| compound | unit cell, experimental |
|---|---|
| Sn4.008P2.92 (R-3m) | a = 3.963 Å, c = 35.3 Å |
| KNd(CO3)2 (Pmn21) | a = 9.731 Å, b = 6.457 Å, c = 8.556 Å |